Measured properties

Experiments find that LiGaO2 (Pna21) has a unit cell of a = 5.395 Å, b = 6.367 Å, c = 5.005 Å, 10.75 Å³ per atom.
Experiment gives H10C6O3 (P-1, 153 K) a unit cell of 8.64 Å³ per atom.